Forbidden gap
- IrAsSb: 0.4 eV
- PtSb2: 0.1 eV
- La3Sb4Au3: 0.15 eV
- Sn2SbSe2I3: 1.22 eV
- CoSb3: 0.23 eV
- In0.14Ga0.86Sb: 0.55 eV